YFe6Ge6 (Cmcm, powder, 295 K) | lab-measured | unit cell a = 8.131 Å, b = 17.6 Å, c = 5.131 Å
BPS4 (Ibam) | lab-measured | unit cell a = 5.617 Å, b = 8.993 Å, c = 5.243 Å
Pr2P3H5O10 (P21/c) | lab-measured | unit cell 11.94 Å³ per atom
Ba5Ho8Mn4O21 (I4/m) | lab-measured | unit cell a = 13.851 Å, c = 5.745 Å, 14.50 Å³ per atom
Sc2Si2O7 (Fd-3m, powder) | lab-measured | unit cell a = 9.287 Å
Ba2LuTaO6 (Fm-3m) | lab-measured | unit cell a = 8.376 Å
Nd2GeB2O8 (Pbcn, 293 K) | lab-measured | unit cell a = 13.704 Å, b = 4.482 Å, c = 9.461 Å, 11.18 Å³ per atom
C18H18O6Zn (C2, 299 K) | lab-measured | unit cell 9.98 Å³ per atom
Rb2AgI3 (Pnma) | lab-measured | unit cell a = 10.258 Å, b = 4.886 Å, c = 20.063 Å, 41.90 Å³ per atom
GeSi2N4 (Fd-3m) | lab-measured | unit cell a = 7.95 Å
C5H3O2 (Fdd2, 293 K) | lab-measured | unit cell a = 14.903 Å, b = 30.511 Å, c = 3.777 Å, 10.73 Å³ per atom
Ca3Si2Ni3 (Pnma) | lab-measured | unit cell a = 9.266 Å, b = 3.967 Å, c = 18.141 Å, 20.84 Å³ per atom
TiNiSb (F-43m) | lab-measured | unit cell a = 5.872 Å, 16.87 Å³ per atom
Li2SO4 (P21/c) | lab-measured | unit cell c = 8.239 Å
Yb0.40Co4Sb11.6Sn0.4 (Im-3, filled skutterudite, 298 K) | lab-measured | unit cell a = 9.064 Å
C3H4N4O3 (P21/c, 150 K) | lab-measured | unit cell a = 8.61 Å, b = 6.402 Å